Laboratory data

Task: give the experimental result for K2NaBP2 (C2/m).
Answer: unit cell 27.16 Å³ per atom

Q: What unit cell has been measured for Cu2Ag3 (Fm-3m, 299 K)?
A: a = 3.925 Å.

Q: What unit cell has been measured for LuAgGe (P-62m)?
A: a = 7.027 Å.

Q: What unit cell has been measured for CeNi2 (Fd-3m)?
A: a = 7.248 Å, 15.87 Å³ per atom.

Task: give the experimental result for Mg3Nb2CoO9 (P-3c1, 295 K).
Answer: unit cell a = 5.166 Å, c = 14.057 Å

Task: give the experimental result for H7C6NO2 (P21/c, 220 K).
Answer: unit cell 9.32 Å³ per atom

Q: What unit cell has been measured for TlCuHfSe3 (Cmcm)?
A: a = 3.831 Å, b = 14.409 Å, c = 10.124 Å.

Q: What unit cell has been measured for Rb2GeF6 (P63mc)?
A: a = 5.94 Å, c = 9.63 Å, 16.35 Å³ per atom.

Q: What unit cell has been measured for RbCdSb (P4/nmm, 100 K)?
A: a = 4.823 Å.

Task: give the experimental result for Tl2S (R3).
Answer: unit cell a = 12.15 Å, c = 18.19 Å, 28.71 Å³ per atom

Q: What unit cell has been measured for NbOCl3 (P-421m)?
A: a = 10.896 Å, c = 3.948 Å.

Task: give the experimental result for Tb2CrSbO7 (Fd-3m, 295 K).
Answer: unit cell a = 10.22 Å

Q: What unit cell has been measured for K2C5O9N8 (P-1, 293 K)?
A: 12.75 Å³ per atom.

Q: What unit cell has been measured for Na2Zn2O3 (P21/c)?
A: 12.91 Å³ per atom.

Q: What unit cell has been measured for Na2NiH4(SeO5)2 (P-1)?
A: a = 5.912 Å, b = 7.182 Å, c = 5.511 Å.

Task: give the experimental result for BaFeF4 (Cmc21).
Answer: unit cell a = 4.24 Å, b = 14.873 Å, c = 5.834 Å, 15.33 Å³ per atom

Task: give the experimental result for B4COF6 (P21/c, 292 K).
Answer: unit cell 14.53 Å³ per atom

Task: give the experimental result for MnFe2O4 (Fd-3m, cubic spinel).
Answer: unit cell a = 8.51 Å

Q: What unit cell has been measured for PbBiSbTe4 (R-3m)?
A: a = 4.385 Å, c = 41.673 Å.

Q: What unit cell has been measured for Y3CoGaS7 (P63, powder)?
A: c = 6.083 Å.

Q: What unit cell has been measured for VP2O7 (P21, powder)?
A: a = 4.772 Å, b = 7.871 Å, c = 6.862 Å.

Task: give the experimental result for HoCo2Ge2 (I4/mmm, powder).
Answer: unit cell a = 3.96 Å, c = 10.05 Å

Q: What unit cell has been measured for Bi2Te3 (R-3m, film, 300 K)?
A: c = 30.54 Å.

Task: give the experimental result for CaMg2Al2N4 (I4/m, 293 K).
Answer: unit cell a = 8.066 Å, c = 3.286 Å